BaPt2Sb2 is a metal, with no gap.

Ga0.878In0.122As0.113Sb0.887 is characterized by a gap of around 0.58 eV.

V3Sb2 has a gap of 0 eV. It is a metal.

Eg(Ag3SbS3) = 1.8 eV.

What is the gap of Ga0.877In0.123As0.112Sb0.888? It is 0.58 eV.

What is the gap of Sr2Sb2O7? It is around 4.0 eV.

The gap of SbO2 is 3.26 eV.

How wide is the gap in Cs3Sb0.26Bi1.74Cl9? It's 2.95 eV.

LaSb is metallic, so its gap is 0 eV.

RbSb (Eg = 0.88 eV) is a semiconductor.